The valence and conduction bands of MgSe are separated by about 4.05 eV.

The band gap of PtBiSe is 0 eV, as it is metallic.

With a band gap of around 1.5 eV, Tl4SnSe4 is a semiconductor.

What is the band gap of Cu2CdGeS1.6Se2.4? It is approximately 1.61 eV.

Na2ZnGe2Se6 has a 2.36 eV band gap.

CuIn2Se3.5 exhibits a band gap of 1.22 eV.